Tl4PbTe3 (Eg = 0.19 eV) is a narrow-gap material.

For UTl3, the gap is zero.

AgTlS2 has a gap of approximately 1.1 eV.

Dithallium tritelluride is a semiconductor whose gap is around 0.7 eV.